SiO2 (P3121): Pressure at which the alpha-quartz phase transforms on compression with 96% of Si replaced by Ge; it falls as Ge is added (about 20 GPa is quoted for pure quartz) | experimental | value 7.5 GPa
NbO2 (I41/a, powder): Pressure above which alpha-NbO2 (I41/a) begins to transform to beta-NbO2 (I41) on compression at room temperature, a first-order change in the ordering of the Nb-Nb pairs | experimental | value 5 GPa
Mg (P63/mmc, powder, 300 K): Pressure at which bcc Mg first appears from hcp Mg on compression at room temperature (±2 GPa); the two phases coexist up to 61 GPa in this run | experimental | value 46 GPa
Cr2FeS4 (Fd-3m, powder): Approximate pressure at which the gap of spinel FeCr2S4 closes and it turns metallic (Mott transition) under compression in a diamond anvil cell (not biaxial strain); this is also the upper limit of the single high-spin spinel phase | experimental | value 7 GPa
Zr (P6/mmm, polycrystal): Shear modulus of the unchanged P6/mmm (omega) phase of polycrystalline Zr, extrapolated to zero pressure, higher than the 36.13 GPa of hcp (alpha) Zr | experimental | value 45.1 GPa
BaMg(CO3)2 (R-3c, 295 K): Hydrostatic pressure at which the R-3c phase changes to the monoclinic C2/c phase at room temperature (weakly first-order transition); uncertainty 0.04 GPa | experimental | value 2.32 GPa
CsP(HO2)2 (P21, 124.6 K): Critical hydrostatic pressure (compression positive, not biaxial strain) above which the low-temperature order of CsH2PO4 changes from ferroelectric to antiferroelectric, seen as double hysteresis loops, at 124.6 K | experimental | value 0.33 GPa
BiI3 (R-3, powder, trigonal BiI3-type (hR24)): onset of hR24 BiI3-type to oS16 PuBr3-type transition on compression | experimental | value 4.6 GPa
Al (Fm-3m): Pressure above which the bcc phase appears when Al (fcc at ambient pressure) is compressed statically (onset of the hcp to bcc transition in the sequence fcc, hcp, bcc; hcp is still seen at 380 GPa) | experimental | value 360 GPa
TaPbSe2 (P-6m2, 295 K): Hydrostatic pressure (approximate) at which P-6m2 PbTaSe2 undergoes a first-order structural transition to its high-pressure phase of slightly smaller volume, near room temperature, located by the jump in resistance | experimental | value 0.12 GPa
BiInO3 (Pna21, powder, polar orthorhombic perovskite Pbn21): Pbn21 to Pbnm, first order | experimental | value 1.5 GPa